| Crystal | Bandgap (eV) |
|---|---|
| Al0.28In1.72Se3 | 2.0 |
| AgPbBiSe₃ | 0.48 |
| Nd₂Se₃ | 1.6 |
| Li₂MgSnSe₄ | 2.62 |